Laboratory data

[measured] Cu0.01Bi2Te3 (R-3m, subtracted, 295 K): thermal conductivity = 1.18 W/(m K)
[measured] GaN (P63mc, 300 K): thermal conductivity = 200 W/(m K)
[measured] ZnSb (Pbca, 300 K): thermal conductivity = 3.5 W/(m K)
[measured] Cu2CoSnS4 (I-42m, polycrystal, 97% dense, 298 K): thermal conductivity = 4.2 W/(m K)